Values from experiment

- Te2Mo (P63/mmc): Largest fraction x of Mo replaced by W at which bulk Mo1-xWxTe2 takes the hexagonal 2H structure after annealing at 750 C and slow cooling (+/- 0.01); crystals richer in W stay 1T' or Td: value (experimental) 0.09 W fraction x on the metal site